Dicalcium lead tetraoxide ($E_g$ = 2.94 eV) is a semiconductor.

The bandgap in calcium hexaboride (CaB6) amounts to 1.0 eV.

Ca5C60 is metallic, so its bandgap is 0 eV.

The bandgap of Ca2InSbO6 is 4.5 eV.

Ca5Mg4(VO4)6 has a 2.59 eV bandgap.

Cd0.5Ca0.5O has a bandgap of 2.83 eV.